Reported measurements

Pt (Fm-3m, surface, (111) face, fcc): work function change relative to clean Pt(111), 2 ML Ag, area average | lab-measured | value -1.33 eV
ZnSe (F-43m, 295 K): Energy of the localized level of O on the Se site above the ZnSe conduction-band edge, from a band-anticrossing fit to measured gaps of ZnSe1-xOx with x up to 0.0135 at 295 K (positive means inside the conduction band) | lab-measured | value 0.22 eV
Ag (Fm-3m, surface, (111) face, fcc): work function change (increase) on TCNQ adsorption relative to clean Ag(111) | lab-measured | value 0.4 eV
Zn3P2 (P42/nmc): Height above the valence-band maximum of a new hole-trap level created in Zn3P2 by excessive hydrogenation (hydrogen-related centre, not shown to be the isolated H interstitial; possibly an H + P-vacancy complex) | lab-measured | value 0.13 eV
GaSb (F-43m): Ionisation energy of the shallow Ge acceptor in GaSb at dilute doping, approximate; positive means the level lies above the valence-band maximum | lab-measured | value 0.009 eV
TiN (Fm-3m): Binding energy below the Fermi level (approximate) of the occupied defect state that appears as an extra valence-band photoemission peak in nitrogen-deficient TiN(1-x), i.e. with N vacancies, and not in stoichiometric TiN | lab-measured | value 2 eV
GaSb (F-43m): Surface band gap, by scanning tunnelling spectroscopy, of the precipitate-free matrix of Ru-doped GaSb (about 1e19 Ru atoms per cm3 added to the melt, little of it entering the lattice); unchanged from the about 0.8 eV found the same way in undoped GaSb | lab-measured | value 0.8 eV
GaN (P63mc, film, 300 K): Room-temperature band gap of zinc-blende (cubic) GaN, against 3.42 eV for wurtzite GaN in the same study: going from wurtzite to zinc blende lowers the gap by 0.20 eV (each value ±0.02 eV) | lab-measured | value 3.22 eV